SrCu2Sb2
Band gap: 0 eV

Cu2BaSiSe4
Band gap: 2.62 eV